Experimental results

- MnAu2 (I4/mmm, polycrystal, 2 K): Hall carrier density at 2 K under 16.6 kbar of hydrostatic pressure, having fallen smoothly from 6.144e28 per cubic metre at 1 atm: value (lab-measured) 5.447 1e28 m-3